Band gap
- AuGa2: 0 eV
- Ga1.2In0.8O3: 3.82 eV
- BaGa2Sb2: 0.35 eV
- In0.8Ga1.2HgSe4: 1.89 eV